compound	value (experimental) [TPa]
LaNbO4 (C2/c): Bulk modulus describing the fall of cell volume under hydrostatic pressure from 0 to 3.26 GPa (Birch-Murnaghan fit with K' fixed at 4)	0.111